| Material | Bandgap (eV) |
|---|---|
| Na2CuSbS3 | 1.8 |
| NaSc(SeO3)2 | 5.5 |
| Na6Cd7S10 | 2.62 |
| sodium antimony disulfide (NaSbS2) | 1.73 |
| potassium calcium niobate (KCa2Nb3O10) | 3.5 |
| Nb3Pt | 0 |